CsPb2Cl3.57Br1.43
Band gap: 4.1 eV

PbSeO₃
Band gap: 3.17 eV

Pb
Band gap: 0 eV

Pb3.0SBr2.6I1.5
Band gap: 2.33 eV

Pb₉Sb₈S₂₁
Band gap: 1.5 eV

Ca₂Pb
Band gap: 0.46 eV